UPtGa₅ is metallic, so its bandgap is 0 eV.

UO₂ (E_g = 2.1 eV) is a semiconductor.

What is the bandgap of UCoGe? It has none, as it is a metal.

The bandgap of URhIn₅ is 0 eV, as it is metallic.

U has a bandgap of 0 eV. It is a metal.

UO₃ possesses a bandgap of 2.3 eV.